Li0.5Zn0.5Ge1.5Ga0.5N3
Bandgap: 3.27 eV

Rb₂LiVO₄
Bandgap: 3.8 eV

Li0.9Zn0.1Ge1.9Ga0.1N3
Bandgap: 3.72 eV

Li₂CdGeS₄
Bandgap: 3.15 eV

LiI
Bandgap: 6.1 eV

LiRh
Bandgap: 0 eV